Values from experiment

Measurements on Y4Ti(SeO)4 (C2/m, polycrystal, transport gap: twice the Arrhenius activation energy of conductivity below 300 K) yield a band gap of 0.32 eV.
By experiment, one obtains for BN (F-43m, zincblende) a band gap of 6.22 eV.